Measured properties

formula & method & direction of the moments \\
\hline
YbMnO3 (Pnma, of the Mn moments, by ⁵⁷Fe Mössbauer spectroscopy, for Mn) & experiment & along the 5.8 Å axis \\
FeSn (P6/mmm) & experiment & in the basal plane \\
ErB4Rh4 (P42/nmc) & experiment & along a \\
NaCrS2 (R-3m, at 4.2 K, by neutron diffraction, on a powder) & experiment & in the basal plane \\
BaFe2As2 (I4/mmm, along the orthorhombic phase's longer in-plane axis, at 5 K, by neutron diffraction, on a powder) & experiment & in the basal plane \\
MnF2 (P42/mnm, by neutron scattering) & experiment & along c \\
K(CoSe)2 (I4/mmm, from the anisotropy of the magnetisation, on a single crystal) & experiment & in the basal plane \\
MnGeO3 (R-3, by neutron diffraction, on a powder) & experiment & along c \\
TiNiO3 (R-3, at 2 K, by neutron diffraction, on a single crystal) & experiment & in the basal plane \\
La(MnGe)2 (I4/mmm, at 28 K, by neutron diffraction, on a powder) & experiment & on a cone at 59° to c \\
Pd2SnU2 (P4/mbm, at 10 K, by neutron diffraction) & experiment & in the basal plane, along [110] and [1-10] \\
Ta2FeO6 (P42/mnm, with two perpendicular sets of spins, at 1.6 K, by magnetisation, on a single crystal) & experiment & along ⟨110⟩ in the basal plane \\
YMnO3 (P63cm, at 6 K, by neutron diffraction, on a powder) & experiment & in the basal plane \\